Energy gap
- Ho2S3: 2.58 eV
- Li2SrSiS4: 3.94 eV
- Cu0.635Ga0.62Ge0.375S2: 2.29 eV
- Li2TeS3: 1.95 eV